Reported measurements

Fe2.87GeTe2 (P63/mmc, for Fe, 5 K) | lab-measured | ordered moment 1.58 μB
MnAlCoNi (Pm-3m, for Mn, 6 K) | lab-measured | ordered moment 3.13 μB
CoPt (P4/mmm, for Pt) | lab-measured | ordered moment 0.3 μB
CrPt (P4/mmm, for Cr) | lab-measured | ordered moment 2.24 μB
CoTeMoO6 (P21212, for Co, 5 K) | lab-measured | ordered moment 3.444 μB
CoPd3 (Fm-3m, for Co) | lab-measured | ordered moment 2 μB
NpFe2 (Fd-3m, polycrystal, for Np) | lab-measured | ordered moment 1.09 μB
NdNi4Si (Cmmm, polycrystal, for Nd, 1.5 K) | lab-measured | ordered moment 2.37 μB
UGeS (P4/nmm, powder, for U, 4 K) | lab-measured | ordered moment 1.26 μB
LaOCrAs (P4/nmm, powder, ZrCuSiAs-type tetragonal, for Cr, 300 K) | lab-measured | ordered moment 1.57 μB
Fe4Mn1Si3 (P63/mcm, powder, for Fe, 77 K) | lab-measured | ordered moment 1.5 μB
PuFe2 (Fd-3m, polycrystal, for Pu) | lab-measured | ordered moment 0.45 μB
Fe3BO5 (Pnma, powder, low-temperature charge-ordered ludwigite, doubled c, for Fe, 10 K) | lab-measured | ordered moment 3.3 μB
Pr0.9Ca0.1MnO3 (Pnma, orthorhombic perovskite, for Mn) | lab-measured | ordered moment 3.35 μB
Ba5Cr5O14 (P-3m1, 5-layer polytype, powder, for Cr, 5 K) | lab-measured | ordered moment 2.1 μB
Cr0.998Fe0.002O2 (P42/mnm, for Cr, 1.5 K) | lab-measured | ordered moment 2.11 μB